Table 5. Bandgap of some solids
Material	$E_g$ (eV)
KThCuS₃	2.95
CsCuS₆	2.2
EuErCuS₃	1.93
NaCu₂O₂	2.25
CsCuPSe₃	2.44
ScCuS₂	2.05